Consider BaBi₂Nb₂O₉, which has a band gap of approximately 3.3 eV.

BiB₂O₄(OH) is a wide-gap material. Its band gap is approximately 4.28 eV.

For BiNi, the band gap is zero.

Bi₂Ir₂O₇ has no band gap: it is a metal.

TmV₂BiO₈ has a 2.61 eV band gap.

What is the band gap of Ba₂Bi₃? It has none, as it is a metal.

Another example is BiOBr0.875I0.125, with a band gap of about 2.0 eV.

BiPdSe is a metal, with no band gap.

The conduction band of SrBiClO₂ lies approximately 3.5 eV above its valence band.

Bi₂Pd(SeO₃)₄ (E_g = 2.06 eV) is a semiconductor.